Pb0.8Sn0.2S is a semiconductor with a forbidden gap of 1.22 eV.

The accepted value for the forbidden gap of Pb0.93Sn0.07Te is around 0.16 eV.